The band gap of La5Rh4 is 0 eV, as it is metallic. LaAg is metallic, so its band gap is 0 eV. LaRhSi2 has no band gap: it is a metal. BaLa2ZnO5 exhibits a band gap of approximately 4.7 eV.